The bandgap is 0 eV for CaMnBi₂, 0 eV for Y₂O₂Bi, 0.2 eV for GeSbBiTe₄ and 0.99 eV for Bi₂OS₂.